Laboratory data

K3BP2 (C2/c): B-As bond length in the linear [As-B-As]3- anion when all P is replaced by As (x = 1, K3BAs2); longer than the B-P bond of 176.7 pm in K3BP2 by measurement -> value 186.8 pm
Fe2O3 (R-3c, surface, (012) face, alpha, corundum structure): height offset of topmost-layer Fe from the plane of its equatorial O atoms, (1x1) termination (about 21 pm in the bulk-truncated slab) by measurement -> value 3 pm
RuN2 (Pnnm): Lattice constant a (Pnnm) at a pressure of 43 GPa, down from 407.3 pm at ambient pressure by measurement -> value 395.9 pm
TiAl (P4/mmm, powder): Lattice constant a (the value itself, not a change) of Al-rich gamma-TiAl holding 0.8 at.% Ni (Ti42.9Al56.4Ni0.8), in the four-atom face-centred tetragonal cell, whose a is sqrt(2) times the primitive cell's; c/a is 1.0226 in that cell by measurement -> value 398.66 pm